K3Sm(AsS4)2 (E_g = 2.2 eV) is a semiconductor.

TaS3 (E_g = 0.14 eV) is a narrow-gap material.

The accepted value for the gap of Rb6Ta4S25 is about 2.35 eV.

For AsSBr, E_g = 2.5 eV.

The conduction band of SnSe0.67S0.3I0.03 lies 0.97 eV above its valence band.

The gap of SnS1.25Se0.75 is 1.71 eV.

It takes 2.41 eV to lift an electron across the gap of Gd4GaSbS9.

SnS0.8Se1.2 is a semiconductor whose gap is 1.53 eV.

How wide is the gap in Cu2S (chalcocite)? It's around 1.2 eV.

The valence and conduction bands of KEuSiS4 are separated by 1.72 eV.